LaTiO3 has a gap of 0.2 eV.

The gap in Ba1.9Eu0.1MgSi2O7 amounts to about 6.89 eV.